SnZrSe3 is known to have a band gap of around 1.07 eV. Ni21Zr8 is a metal, with no band gap.